For CoTa2O6, the band gap is 3.22 eV.

Ca2.5Sr0.5Ti2O7 is known to have a band gap of around 3.9 eV.

KH2PO4's band gap is approximately 7.0 eV.

For Bi4B2O9, E_g = 3.02 eV.